Table 9. Band gap of some solids
Material	$E_g$ (eV)
LaIn4Au2	0
Rb2Au2I6	1.11